Values from experiment

Q: What Sommerfeld coefficient has been measured for KCo2As2 (I4/mmm, below 5 K, from the heat capacity, on a single crystal)?
A: 6.9 mJ/(mol K²).

Task: give the experimental result for WP2 (Cmc21, at low temperatures, by heat capacity, on single crystals).
Answer: Sommerfeld coefficient 1.5 mJ/(mol K²)

Q: What Sommerfeld coefficient has been measured for Ce2Ge5Rh3 (Ibam, in the antiferromagnetic state, from 1.8 to 4.0 K, from the heat capacity, on a polycrystal)?
A: 206 mJ/(mol K²).

Task: give the experimental result for In2Mo6Se6 (P63/m, with about 5% of the In missing, from 1.3 to 10 K, by relaxation calorimetry, on a single crystal).
Answer: Sommerfeld coefficient 0.91 mJ/(mol K²)